Gap
- vanadium disilicide (VSi2): 0 eV
- Na2CaV4O12: 2.92 eV
- vanadium metal (V): 0 eV
- ytterbium vanadate: 3.79 eV